Table 2. Band gap of some solids
Material	E_g (eV)
lanthanum cobalt oxyphosphide	0
Ce₂TeO₂	2.1
indium(III) borate (InBO₃)	5.3
Ga1.2In0.8O3	3.82
Al₄SiO₈	7.7
Cu₂PbO₂	1.7
barium metaniobate (BaNb₂O₆)	3.77
Sr₃Fe₂Cl₂O₅	2.2
cesium molybdenyl iodate (CsMoO₃(IO₃))	3.1
LaNb₃O₉	3.22